AgScO₂'s band gap is approximately 3.8 eV.

What is the band gap of K0.8Ti1.73Li0.27O4? It is 3.79 eV.

With a band gap of about 1.0 eV, YTiO₃ is a semiconductor.

BaAlBO₃F₂ is an insulator whose band gap is 7.52 eV.

Sr2Ni0.6Zn0.4TeO6 has a band gap of about 3.8 eV.

Mg₂YVO₆ is characterized by a band gap of about 2.9 eV.